ThPt2 is a metal ($E_g$ = 0 eV). Ni3Th7 is a metal ($E_g$ = 0 eV).